Band-gap energy
- RbPAuSe3: 1.95 eV
- RbAuCl4: 2.37 eV
- Rb2Hg6S7: 1.55 eV
- RbEuAsS3: 2.0 eV